Cs2NaMoCl6 (Fm-3m) | experimental | unit cell a = 10.413 Å
FePt (P4/mmm) | experimental | unit cell a = 2.724 Å, c = 3.72 Å, 13.80 Å³ per atom
Ho7Te2Au2 (C2/m, 273 K) | experimental | unit cell 26.95 Å³ per atom
LuBrO (P4/nmm, 293 K) | experimental | unit cell a = 3.765 Å, c = 8.354 Å, 19.73 Å³ per atom